The gap in Cu3YSe3 amounts to 0.88 eV.

What is the gap of Cu6Si6O24H12? It is 3.8 eV.

CuGaSe2 possesses a gap of about 1.68 eV.

Cu1.85Zn0.66Cd0.44SnS4.1 has a gap of around 1.41 eV.